Dilanthanum tritelluride (La2Te3) (E_g = 1.4 eV) is a semiconductor. Lanthanum oxide iodide has an energy gap of 4.82 eV. The conduction band of lanthanum hafnium oxynitride (LaHfO2N) lies approximately 3.35 eV above its valence band. What is the energy gap of B2LaRh3? It has none, as it is a metal. La2Rh3Ge5 is a metal (E_g = 0 eV). La3Pd4Ge4 has an energy gap of 0 eV. It is a metal.